InCuSnS4 has a wider band gap (1.52 eV) than AgBi3S5 (0.6 eV).

The band gap of Cs2Ag2SnS4 is 2.72 eV.

What is the band gap of AgTlS2? It is 1.1 eV.

SrZnGeS4 ($E_g$ = 3.63 eV) is a wide-gap material.

With a band gap of 2.34 eV, TlSbP2S6 is a semiconductor.

For LaS1.86Se0.14, $E_g$ = 2.5 eV.

CrPS4 (C2) has a band gap of 2.0 eV.

Consider PdS, which has a band gap of 1.6 eV.

The band gap of Na8Eu2(Ge2S6)2 is 2.15 eV.